formula & method & Poisson's ratio \\
\hline
AuSn4 (Aea2, AuSn4 intermetallic) & experiment & 0.31 \\
SiC (F-43m) & experiment & 0.168 \\
W (Im-3m, 295 K) & experiment & 0.281 \\
CO2 (Pa-3, 80 K) & experiment & 0.26 \\
NaCl (Fm-3m) & experiment & 0.255 \\
Ni (Fm-3m, polycrystal, 295 K) & experiment & 0.31 \\
CrSi2 (P6422) & experiment & 0.16 \\
Pt (Fm-3m, 298 K) & experiment & 0.39 \\
KBr (Fm-3m, 298.15 K) & experiment & 0.283 \\
Ru (P63/mmc) & experiment & 0.245 \\
NbV (Im-3m) & experiment & 0.381 \\
H2 (P63/mmc, polycrystal, 4.2 K) & experiment & 0.3 \\